Experimental results

According to lab measurements, Lu2Ir2O7 (Fd-3m, powder, pyrochlore, 1.5 K) has a unit cell of a = 10.094 Å. According to lab measurements, ScAlAg2 (Fm-3m) has a unit cell of a = 6.564 Å. According to lab measurements, C6H4CoO3 (P-1, 150 K) has a unit cell of 12.34 Å³ per atom. According to lab measurements, Ta3Sn (Pm-3n) has a unit cell of a = 5.278 Å. According to lab measurements, ZnH4N2 (I41/acd) has a unit cell of a = 9.979 Å, c = 19.644 Å, 8.73 Å³ per atom. According to lab measurements, Re3Ge7 (Cmcm, powder, orthorhombic Re3Ge7 type, 300 K) has a unit cell of a = 3.226 Å, b = 9.044 Å, c = 21.96 Å. In the laboratory, BaAu0.36In1.64 (Imma) shows a unit cell of a = 5.104 Å, b = 8.461 Å, c = 8.58 Å. In the laboratory, Lu0.7Y0.3VO4 (I41/amd, 295 K) shows a unit cell of a = 7.045 Å, c = 6.244 Å. According to lab measurements, KBH4 (Fm-3m, powder, 295 K) has a unit cell of a = 6.731 Å. According to lab measurements, TiC0.7N0.3 (Fm-3m, 298 K) has a unit cell of a = 4.301 Å. In the laboratory, PH8CNO4 (P21/c, 173 K) shows a unit cell of 8.61 Å³ per atom. According to lab measurements, Fe0.2V1.8O3 (R-3c) has a unit cell of a = 4.97 Å, c = 13.93 Å. In the laboratory, C10H9I2N2O (P-1, 273 K) shows a unit cell of 14.11 Å³ per atom. According to lab measurements, Cu2GeO4 (I41/amd, powder, 50 K) has a unit cell of a = 5.594 Å, c = 9.362 Å. In the laboratory, MgAl2O4 (Fd-3m) shows a unit cell of a = 8.207 Å, 9.87 Å³ per atom. According to lab measurements, Ag2BiO3 (Pnn2) has a unit cell of a = 5.983 Å, b = 6.324 Å, c = 9.576 Å, 15.10 Å³ per atom. In the laboratory, MoPt (P63/mmc) shows a unit cell of a = 2.787 Å, c = 4.48 Å. According to lab measurements, Mn3Ir0.2Co0.8Si (P213, 295 K) has a unit cell of a = 6.299 Å. In the laboratory, Zr3N4 (I-43d, powder) shows a unit cell of a = 6.74 Å. According to lab measurements, Zn2AsO5 (P-1) has a unit cell of 13.00 Å³ per atom. According to lab measurements, BaMoO3 (Pm-3m, powder, cubic perovskite, 300 K) has a unit cell of a = 4.041 Å. According to lab measurements, Dy (P63/mmc) has a unit cell of a = 3.59 Å, c = 5.647 Å, 31.52 Å³ per atom. According to lab measurements, EuTm2O4 (Pnma, powder) has a unit cell of a = 9.99 Å. According to lab measurements, Cu1.06Pd0.94 (Fm-3m, 5.1 nm) has a unit cell of a = 3.75 Å.